Rb3Bi2Br9 ($E_g$ = 2.62 eV) is a semiconductor. CuAlBrCl3 is a wide-gap material whose forbidden gap is around 4.39 eV. NbBr5 and CsEuBr3 have forbidden gaps of 2.0 and 2.9 eV, respectively. CrBr3 has a 1.48 eV forbidden gap. Nb3Br8 is characterized by a forbidden gap of around 0.37 eV.